For Bi4ClI3O4, the energy gap is 1.81 eV.

Cs2SnI5.28Cl0.72 is a semiconductor whose energy gap is 1.38 eV.

The valence and conduction bands of (NH4)2PtI6 are separated by approximately 1.36 eV.

HgI's energy gap is 2.37 eV.

How wide is the energy gap in CsIO2F2? It's approximately 4.5 eV.

Ge38Sb8I8 is characterized by an energy gap of 1.16 eV.